[measured] SrSnO3 (Pnma, powder, UV-Vis-NIR reflectance, 295 K): band gap = 3.9 eV
[measured] B0.015Ga0.985N (P63mc, film, photoluminescence, 10 K): band gap = 3.47 eV
[measured] MgSiP2 (I-42d): band gap = 2.2 eV
[measured] CsIO2F2 (Pca21, powder): band gap = 4.5 eV
[measured] SrTmCuS3 (Cmcm, powder, diffuse reflectance): band gap = 2.57 eV
[measured] BaHf0.365Zr0.635S3 (Pnma, diffuse reflectance): band gap = 1.89 eV
[measured] Mg0.133Ni0.867O (Fm-3m, optical transmission): band gap = 3.8 eV
[measured] NiO (R-3m, powder, O K-edge x-ray emission and absorption): band gap = 4.0 eV